Gap
- BaHf0.176Zr0.824S3: 1.88 eV
- HgGaInS₄: 2.41 eV
- bismuth sulfide bromide: 1.88 eV
- Cu₃TbS₃: 1.62 eV